Band gap
- Ti0.9375V0.0625O2: 2.91 eV
- Y₃Si₅N₉O: 4.0 eV
- LiBO₂: 7.56 eV
- CeNbO₄: 3.25 eV
- C₄H₄N₆O₅: 2.45 eV
- Cs4HgSe4HO0.5: 1.7 eV